Table 8. Forbidden gap of some solids
Material	Eg (eV)
SrSn4	0
SrZnSnSe4	2.14
SrCsFe4As4	0
Sr2FeGe2S6O	2.24
BaSr2Sc2Cu2S2O5	3.21
Sr2SnS5	2.38
Sr2MoO4	0
SrSi2O2N2	5.88
Sr2GaSbO6	3.83
SrTmCuS3	2.57